CeO2
Band gap: 3.2 eV

CeClO
Band gap: 3.05 eV

SrTiO3
Band gap: 3.2 eV

Ba5Ta4O15
Band gap: 3.9 eV

GeO2 (rutile)
Band gap: 4.68 eV

RbH3(SeO3)2
Band gap: 4.84 eV

Be3Al2Si6O18
Band gap: 8.9 eV

Ti4O7
Band gap: 0.25 eV

Ba3Lu4O9
Band gap: 5.64 eV

NdGaO3
Band gap: 3.8 eV